Table 9. Band gap of some solids
Material	E_g (eV)
Tl2In2SeS3	2.19
Tl2CdGeSe4	1.71
Cs2AgTlBr6	0.95
TlV6S8	0
TlS2	1.4
TlInGe2Se6	2.38
TlI	2.8
TlBiS2	0.4
Tl2TeBr6	2.06
Tl3TaS4	2.6